CaO is known to have a band gap of approximately 7.0 eV. Take the band gap of Ca₂CuO₂Cl₂ to be about 2.04 eV. The band gap in CaMg1.42Zn0.58N2 amounts to 2.8 eV. CaCe₂S₄ has a 2.15 eV band gap.